BaHf0.365Zr0.635S3 is characterized by a band gap of about 1.89 eV.

HfIrSi is a metal, with no band gap.

The valence and conduction bands of HfO₂ are separated by around 5.8 eV.

The band gap of NaHfCuS₃ is 1.5 eV.